Measured properties

## C10H4ClMnO4S (P-1, 133 K)
Measured results
unit cell: 13.38 Å³ per atom

## AsS (P21/c, 296 K)
Measured results
unit cell: 24.90 Å³ per atom

## SiO2 (Pc, 293 K)
Measured results
unit cell: 15.73 Å³ per atom

## BaC6 (P63/mmc, hexagonal stage-1 graphite intercalation compound)
Measured results
unit cell: a = 4.302 Å, c = 10.5 Å